Yttrium oxide fluoride is characterized by a band gap of around 7.2 eV. What is the band gap of NaEr(MoO4)2? It is 3.69 eV. The conduction band of uranium trioxide lies approximately 2.3 eV above its valence band. Potassium vanadium trioxide is known to have a band gap of about 3.1 eV. The accepted value for the band gap of magnesium dititanate (MgTi2O5) is approximately 3.6 eV. The band gap in manganese(II) oxide (MnO) amounts to 3.6 eV. C7H8N2O2 has a band gap of 2.49 eV. How wide is the band gap in YTaN2O? It's around 2.1 eV. Another example is LaGdCuO4, with a band gap of approximately 1.8 eV. CdLa2O2Se2 ($E_g$ = 3.3 eV) is a wide-gap material.